CsBaAsS₄ is a semiconductor whose band gap is around 2.91 eV. Cesium palladium(IV) bromide (Cs₂PdBr₆) possesses a band gap of around 1.6 eV. Cs₂Hg₆S₇ is known to have a band gap of about 1.63 eV. The conduction band of Cs₄Cd(BiCl₆)₂ lies around 3.2 eV above its valence band. Consider Cs₂ZnGe₃Te₈, which has a band gap of 1.07 eV. Cs₄GeP₄S₁₂ is a wide-gap material. Its band gap is around 3.1 eV.